Q: What unit cell has been measured for Ba0.67Sr0.33NiO3 (P63/mmc)?
A: c = 4.84 Å.